Values from experiment

Task: give the experimental result for YCo5 (P6/mmm, at 4.2 K).
Answer: magnetic anisotropy constant 7.38 MJ/m³

Q: What magnetic anisotropy constant has been measured for PrRu2Si2 (I4/mmm, by magnetic measurements, on a single crystal)?
A: 59 MJ/m³.